SrMg3SiN4
Energy gap: 3.9 eV

SrCrO4
Energy gap: 2.44 eV

Sr3GeOS4
Energy gap: 4.1 eV

K7TaAs4
Energy gap: 1.8 eV